Laboratory data

formula & method & Young's modulus [GPa] \\
\hline
SnAu5 (R32) & experiment & 62 \\